Eg(GeSe) = 1.16 eV. Consider CuSbSe₂, which has an energy gap of around 1.1 eV. Pb0.975Na0.025Se0.5S0.25Te0.25 has an energy gap of about 0.28 eV. FeAsSe's energy gap is approximately 0.6 eV. The accepted value for the energy gap of LaSbSe₂O is around 1.0 eV. CsGaSe₃ possesses an energy gap of around 2.17 eV.